The bandgap of Ga2SeTe2 (1.27 eV) is narrower than that of BGGS (3.26 eV).